| Material | Eg (eV) |
|---|---|
| hexavanadium tridecaoxide | 0.12 |
| SiHO0.14 | 2.47 |
| C4H10N2O4 | 5.1 |
| lithium iridate | 0.34 |